Laboratory data

## N2 (P63/mmc, 47.5 K)
Experimental results
elastic constant C11: 2.307 GPa

## Li3N (P6/mmm)
Experimental results
elastic constant C11: 114 GPa

## MgAl2O4 (Fd-3m, spinel)
Experimental results
elastic constant C11: 282.9 GPa

## Rh (Fm-3m, 300 K)
Experimental results
elastic constant C11: 412.6 GPa

## Fe0.404Ni0.596 (Fm-3m, 4 K)
Experimental results
elastic constant C11: 228.3 GPa

## Fe2SiO4 (Pnma)
Experimental results
elastic constant C11: 173.6 GPa

## CaO (Fm-3m, 298 K)
Experimental results
elastic constant C11: 226.2 GPa

## GaP (F-43m)
Experimental results
elastic constant C11: 140 GPa

## GaSb (F-43m, 300 K)
Experimental results
elastic constant C11: 88.34 GPa

## Mg2SiO4 (Imma)
Experimental results
elastic constant C11: 360 GPa

## KLiSO4 (P63)
Experimental results
elastic constant C11: 57.24 GPa

## ZrB2 (P6/mmm, 300 K)
Experimental results
elastic constant C11: 567.8 GPa

## Ca3Al2(SiO4)3 (Ia-3d, 295 K)
Experimental results
elastic constant C11: 322 GPa

## FeTi (Pm-3m, B2 (CsCl type))
Experimental results
elastic constant C11: 310 GPa

## Ir (Fm-3m, 0 K)
Experimental results
elastic constant C11: 596 GPa

## UO2 (Fm-3m, 300 K)
Experimental results
elastic constant C11: 395 GPa